| Compound | Bandgap (eV) |
|---|---|
| lead selenide (PbSe) | 0.27 |
| GePb₄Se₅ | 0.35 |